Take the band gap of C₂₂H₁₈NPCuI to be 2.3 eV.

Dichromium nitride (Cr₂N) is metallic, so its band gap is 0 eV.